How wide is the bandgap in La3NbO7? It's about 3.9 eV.

Nb3B2 is a metal, with no bandgap.

With a bandgap of approximately 3.39 eV, Nb3O7F is a wide-gap material.

Ytterbium orthoniobate is a wide-gap material. Its bandgap is 4.9 eV.

Nb2CCl2 is a metallic conductor, and has no bandgap.

What is the bandgap of Nb5Ga3? It has none, as it is a metal.